How wide is the bandgap in CsPbPSe₄? It's around 2.08 eV. CsDyZnS₃ possesses a bandgap of 3.84 eV. The valence and conduction bands of CsPb₂Cl₅ are separated by 4.27 eV. CsMgCl₃ ($E_g$ = 8.5 eV) is an insulator. The conduction band of Cs₂UCl₆ lies about 3.17 eV above its valence band. Cs₂AgF₄ possesses a bandgap of around 2.2 eV. CsCuZrS₃ is characterized by a bandgap of approximately 1.42 eV. Take the bandgap of Cs₃Sb to be approximately 1.6 eV. CsCdTmTe₃ is characterized by a bandgap of about 2.01 eV. For Cs₂TeI₆, $E_g$ = 1.5 eV.